SmAlO3 (Pnma, powder, orthorhombic perovskite to rhombohedral perovskite): orthorhombic to R-3c by measurement -> value 10 GPa
Al (Fm-3m, polycrystal, 295 K): Pressure of the first signs of the bcc phase (splitting of the hcp 002 line) on static compression of Al at room temperature, the second step of the sequence fcc to hcp to bcc by measurement -> value 320 GPa
Zr2CS (P63/mmc, 295 K): Pressure up to which the a and c axes shrink by almost the same fraction at room temperature; above it, up to 46 GPa, the c axis is slightly more compressible than a, with no phase transformation by measurement -> value 15 GPa
MgSO4 (Cmcm, powder, 295 K): Zero-pressure incompressibility of the c axis (Cmcm, c = 6.50 A, along the MgO6 chains) under hydrostatic pressure, in the volume-like convention Kc = -(c/3) dP/dc (positive: the axis shortens), from a Birch-Murnaghan fit to three points between 0 and 6.36 GPa at room temperature by measurement -> value 40.57 GPa
CsEuFe4As4 (P4/mmm, powder, tetragonal 1144 type, 300 K): onset of tetragonal to half-collapsed tetragonal transition by measurement -> value 12 GPa
ZrMn2 (P63/mmc): Bulk modulus of C14 ZrMn2, -dP/d(ln V), from X-ray diffraction under hydrostatic (not uniaxial) pressure; positive means the cell shrinks under compression. The C14 structure is retained up to 56 GPa by measurement -> value 150 GPa
SmS (Fm-3m, rock salt, semiconducting): isostructural semiconductor-to-metal transition by measurement -> value 0.65 GPa
SnS (Pnma, orthorhombic Pnma at ambient pressure): insulator-to-metal transition, onset from transport (activation gap almost closed) by measurement -> value 12.5 GPa
CaSe (Fm-3m): Pressure of the reversible first-order transition of CaSe from the NaCl-type (B1) to the CsCl-type (B2) structure under static compression by measurement -> value 38 GPa
FeNb3Se10 (P21/m, monoclinic, Fe/Nb disordered on octahedral site): insulator to metal transition, structure retained by measurement -> value 3 GPa
SiO2 (P3221): Elastic constant C44 of SiO2 in the alpha-cristobalite (P41212) structure instead of quartz (P3221), at room temperature; the value itself, not a difference by measurement -> value 67.2 GPa
Cd3As2 (I41/acd, alpha, tetragonal): collapse of the semimetallic ambient-pressure phase by measurement -> value 3 GPa